USb2 is a metallic conductor, and has no bandgap. Dy4GaSbS9 has a 2.58 eV bandgap. Ga0.917In0.083As0.079Sb0.921 is known to have a bandgap of around 0.62 eV. For Zr5Sb3, the bandgap is zero. The bandgap of SbAs is 0 eV, as it is metallic. Na3Sb is characterized by a bandgap of approximately 1.1 eV. The bandgap of ZnSnSb2 is 0.4 eV. Take the bandgap of Ge2Sb2Te5 to be around 0.5 eV. Another example is GaSb, with a bandgap of 0.7 eV. U3Ni3Sb4 is a narrow-gap material whose bandgap is 0.27 eV.